| Compound | E_g (eV) |
|---|---|
| Li₂SrMn₂N₂ | 0 |
| Bi₂O₂(OH)(NO₃) | 3.24 |